Band gap
- Ba₃Sc₂Cu₂S₂O₅: 3.27 eV
- barium yttrium tantalate (Ba₂YTaO₆): 4.6 eV